Values from experiment

Cs2SnSe3 (C2/m) by measurement -> unit cell a = 14.634 Å, b = 7.472 Å
Th0.45Nd0.37Ce0.18O1.815 (Ia-3, C-type bixbyite, 300 K) by measurement -> unit cell a = 11.138 Å
MgCr2O4 (Fd-3m, powder, cubic spinel, 57.1 K) by measurement -> unit cell a = 8.329 Å
Ca2MgSi2O7 (P-421m, 348 K) by measurement -> unit cell a = 7.839 Å, c = 5.008 Å, 12.82 Å³ per atom
Ca3Al2Si3O12 (Ia-3d) by measurement -> unit cell a = 11.843 Å, 10.38 Å³ per atom
C16H14Cl2Mo2N6O5 (P-1, 180 K) by measurement -> unit cell 11.96 Å³ per atom
Fe7As6O24 (P-1, 293 K) by measurement -> unit cell 12.10 Å³ per atom
BaPS3 (Pc, 298 K) by measurement -> unit cell b = 7.582 Å
Y0.9Gd0.1Fe2H3.35 (C2/m, powder, M1, monoclinic distorted C15 hydride, 300 K) by measurement -> unit cell a = 9.527 Å, b = 5.662 Å, c = 5.519 Å
Ta2C0.92 (P-3m1) by measurement -> unit cell a = 3.1 Å, c = 4.931 Å
La2Ni7 (P63/mmc, powder, hexagonal 2H, Ce2Ni7-type) by measurement -> unit cell a = 5.063 Å, c = 24.714 Å
UPH10C3NO6F (P21/c, 150 K) by measurement -> unit cell 9.72 Å³ per atom